How wide is the band gap in Na2SrGeS4? It's about 3.8 eV. Ca2GeGa2S6O is a wide-gap material. Its band gap is about 3.15 eV.